Table 2. Bandgap of some solids
Material	$E_g$ (eV)
potassium hexabromotellurate	2.17
KTbSe4	1.65
K2EuGeSe5	1.84
KHg2	0
KTiAsO5	3.29
K4Ce2Ta10O30	2.3
KSnAs	0.65
potassium bromide	7.4
K2Sn2S8	2.16
potassium metal (K)	0